Ba0.4Sr0.6Nb2O6 is characterized by a band gap of 3.35 eV. BaCrO4 possesses a band gap of 2.63 eV. The conduction band of BaZnSnSe4 lies 1.88 eV above its valence band. Consider BaAu2S2, which has a band gap of approximately 2.49 eV.